What is the band gap of AgAlSnSe4? It is 1.85 eV. For Ag2SrGeS4, the band gap is 1.73 eV. Take the band gap of AgInSnSe4 to be approximately 0.94 eV. Ag2CdGeS4 possesses a band gap of 2.32 eV. AgBi2 is a metallic conductor, and has no band gap. The accepted value for the band gap of Eu3Ag2Ge2Se8 is about 2.0 eV.